For yttrium manganite, Eg = 1.28 eV.

Another example is Cd0.89Mn0.11Te, with an energy gap of around 1.75 eV.